Measured properties

According to lab measurements, AuI (P42/ncm, powder, 298.15 K) has a formation enthalpy of 0 eV/atom.